Researchers measured HfZrTaNbC4 (Fm-3m, 99% dense) and found that its nanoindentation hardness is 36.1 GPa.
Researchers measured NbCo2 (Fd-3m, polycrystal, load 0.04 N) and found that its nanoindentation hardness is 14.7 GPa.
When Au5Sn (R3, polycrystal) is measured, the nanoindentation hardness is 2.5 GPa.
Researchers measured HfC (Fm-3m, polycrystal, 99.33% dense) and found that its nanoindentation hardness is 32.2 GPa.
Researchers measured Ti0.28Ta0.69V0.03C (Fm-3m, load 0.006 N) and found that its nanoindentation hardness is 30.4 GPa.
Researchers measured LaB6 (Pm-3m, load 0.01 N) and found that its nanoindentation hardness is 35 GPa.
Researchers measured HfTaC2 (Fm-3m) and found that its nanoindentation hardness is 32.9 GPa.
When Ti0.81W0.19C (Fm-3m, load 0.006 N) is measured, the nanoindentation hardness is 32.1 GPa.
When Ta1.05Mn1.95 (P63/mmc, load 0.1 N) is measured, the nanoindentation hardness is 8 GPa.
Researchers measured Ti0.27V0.73C (Fm-3m, load 0.006 N) and found that its nanoindentation hardness is 32.1 GPa.
When GaTaO4 (P2/c) is measured, the nanoindentation hardness is 11.9 GPa.
When UB2 (P6/mmm, polycrystal, load 0.015 N) is measured, the nanoindentation hardness is 22 GPa.
When InP (F-43m) is measured, the nanoindentation hardness is 5.1 GPa.
Researchers measured Nb2O5 (Pbam, film) and found that its nanoindentation hardness is 6.8 GPa.
Researchers measured ZnO (P63mc, (001) face) and found that its nanoindentation hardness is 4.8 GPa.
Researchers measured MgO (Fm-3m, (100) face, 295 K) and found that its nanoindentation hardness is 10.93 GPa.